For Eu₂ZnGe₂S₆O, the bandgap is 2.35 eV. Consider EuZn₂Sb₂, which has a bandgap of 0.45 eV.